C2CoTh is a metal, with no band gap. The band gap of GdCo9Si4 is 0 eV, as it is metallic. For CoSc, the band gap is zero. Consider Co0.6Zn0.4Fe2O4, which has a band gap of 1.32 eV.